Values from experiment

| composition | value [atom% V], experimental |
|---|---|
| SnO2 (P42/mnm, powder): Solubility limit: the greatest amount of vanadium (as V4+ on Sn sites) that entered rutile SnO2 as a VxSn1-xO2 solid solution after calcination at 700 °C; only solutions with x below 0.02 stayed stable above 700 °C | 10 |